The energy gap of Yb2AlSi2 is 0 eV, as it is metallic.

NaYbS2 is a semiconductor with an energy gap of 2.7 eV.

YbPd2Sn is a metal (Eg = 0 eV).

Eg(MgYb2S4) = 2.5 eV.